For lithium gallium sulfide, the bandgap is about 4.15 eV. GaNb4S8 possesses a bandgap of about 0.13 eV.